Cs2HgSn3Se8 is a semiconductor. Its gap is 1.96 eV.

What is the gap of Hg2Cl2? It is 3.5 eV.

Mercury(II) bromide (HgBr2) is a wide-gap material. Its gap is 3.6 eV.

The valence and conduction bands of Hg0.85Mn0.15Se are separated by around 0.41 eV.

KHgAs has a gap of 0.14 eV.

What is the gap of HfMo2? It has none, as it is a metal.

What is the gap of HfNi2Al? It has none, as it is a metal.

HfOs2 is a metallic conductor, and has no gap.

Hf0.75Nb0.25 is a metallic conductor, and has no gap.

Hafnia is characterized by a gap of 5.8 eV.